It takes approximately 3.08 eV to lift an electron across the energy gap of RbSn2Br5. The accepted value for the energy gap of Cs2Sb2Sn3S10 is 2.34 eV. SnS1.6Se0.4 is known to have an energy gap of approximately 1.9 eV. For NpSn3, the energy gap is zero. Mn3SnC is a metal, with no energy gap. What is the energy gap of Sn (white)? It has none, as it is a metal.